{"formula": "Sn2S3 (Pnma)", "source": "measured", "unit cell": "a = 8.878 Å, b = 3.751 Å, c = 14.02 Å"}
{"formula": "CaHg2 (P6/mmm)", "source": "measured", "unit cell": "a = 4.887 Å, c = 3.573 Å"}
{"formula": "Ba4Sb2O (I4/mmm)", "source": "measured", "unit cell": "a = 5.116 Å, c = 17.946 Å, 33.55 Å³ per atom"}
{"formula": "RuS1.96 (Pa-3)", "source": "measured", "unit cell": "a = 5.611 Å"}
{"formula": "SrAg1.9Si2.1 (I4/mmm)", "source": "measured", "unit cell": "a = 4.377 Å, c = 10.452 Å"}
{"formula": "K3AuO (Pm-3m)", "source": "measured", "unit cell": "a = 5.24 Å"}
{"formula": "RbF (Fm-3m)", "source": "measured", "unit cell": "a = 5.64 Å, 22.43 Å³ per atom"}
{"formula": "LiB3O5 (Pna21, 198 K)", "source": "measured", "unit cell": "a = 8.501 Å, b = 7.404 Å, c = 5.211 Å, 9.11 Å³ per atom"}
{"formula": "Ca4Cl6O (P63mc, 173 K)", "source": "measured", "unit cell": "c = 6.833 Å"}
{"formula": "Fe1.95Ga1.05O4 (Fd-3m, nanostructure)", "source": "measured", "unit cell": "a = 8.358 Å"}
{"formula": "TeO2 (P41212, powder, alpha (paratellurite), tetragonal)", "source": "measured", "unit cell": "a = 4.811 Å, c = 7.613 Å"}
{"formula": "LuRhIn (Pnma)", "source": "measured", "unit cell": "a = 6.903 Å, b = 4.131 Å, c = 8.482 Å"}
{"formula": "ReTe2Cl12 (R-3)", "source": "measured", "unit cell": "a = 11.133 Å, c = 35.464 Å, 28.20 Å³ per atom"}
{"formula": "FeH7C3NO6 (P63, 110 K)", "source": "measured", "unit cell": "a = 12.617 Å, c = 8.365 Å, 10.68 Å³ per atom"}
{"formula": "C8H4ClNO (P21/c, 100 K)", "source": "measured", "unit cell": "10.90 Å³ per atom"}
{"formula": "Na2TiZn2GeO7 (Pbca)", "source": "measured", "unit cell": "a = 5.221 Å, b = 20.453 Å, c = 11.844 Å, 12.16 Å³ per atom"}
{"formula": "NaMgH3 (Pnma)", "source": "measured", "unit cell": "a = 5.465 Å, b = 7.694 Å, c = 5.412 Å, 11.38 Å³ per atom"}
{"formula": "BPO4 (I-4)", "source": "measured", "unit cell": "a = 4.332 Å, c = 6.64 Å, 10.38 Å³ per atom"}
{"formula": "Pt5InAs (P4/mmm, powder)", "source": "measured", "unit cell": "a = 3.998 Å, c = 7.06 Å"}
{"formula": "N2H14NiC4O6Br2 (P21/c, 293 K)", "source": "measured", "unit cell": "9.97 Å³ per atom"}
{"formula": "NdTiGe (P4/nmm)", "source": "measured", "unit cell": "a = 4.11 Å, c = 7.836 Å, 22.06 Å³ per atom"}
{"formula": "CsCa0.98Tm0.02Br3 (Pm-3m)", "source": "measured", "unit cell": "a = 5.696 Å"}
{"formula": "GdIn3 (Pm-3m, 295 K)", "source": "measured", "unit cell": "a = 4.607 Å"}
{"formula": "NaGaO2 (Pbca, 295 K)", "source": "measured", "unit cell": "a = 5.314 Å, b = 10.623 Å, c = 14.778 Å, 13.04 Å³ per atom"}
{"formula": "EuZnGeS4 (Fddd, 296 K)", "source": "measured", "unit cell": "a = 12.234 Å, b = 20.398 Å, c = 20.682 Å"}
{"formula": "Ti0.8Nb0.2 (Cmcm)", "source": "measured", "unit cell": "a = 3.16 Å, b = 4.85 Å, c = 4.65 Å"}
{"formula": "TbCuGe (P63mc, polycrystal, 300 K)", "source": "measured", "unit cell": "a = 4.249 Å"}
{"formula": "Pr3MnBi5 (P63/mcm, 193 K)", "source": "measured", "unit cell": "a = 9.585 Å, c = 6.431 Å"}
{"formula": "SrGd2Al2O7 (I4/mmm)", "source": "measured", "unit cell": "a = 3.71 Å, c = 19.78 Å"}
{"formula": "HgH4C5S2N3 (C2/c, 100 K)", "source": "measured", "unit cell": "14.19 Å³ per atom"}
{"formula": "RbGeSbO5 (Pna21)", "source": "measured", "unit cell": "a = 13.382 Å, b = 6.708 Å, c = 10.746 Å, 15.07 Å³ per atom"}
{"formula": "LiRhF6 (R-3, powder, 299 K)", "source": "measured", "unit cell": "a = 5.02 Å, c = 13.559 Å"}